TmNiSb possesses a band gap of around 0.26 eV. The band gap in Ga0.877In0.123As0.112Sb0.888 amounts to about 0.58 eV. With a band gap of 1.2 eV, RuSb2Te is a semiconductor. HoNiSb is a narrow-gap material. Its band gap is 0.15 eV. PrOs4Sb12 has a band gap of 0 eV. It is a metal. The band gap of KSnSb is around 0.54 eV.